What is the band gap of MgAgSb? It is approximately 0.16 eV. ErPdSb's band gap is approximately 0.28 eV.